- Ta (Im-3m): Slope of the bcc Ta-Ti lattice constant with Ta mole fraction x, from the linear fit a = 3.275 A + 0.027 A * x to earlier published measurements including pure Ta; positive means that replacing Ta by Ti shrinks the cell, by 0.00027 A per at.% Ti: value (measured) 0.027 A per unit Ta mole fraction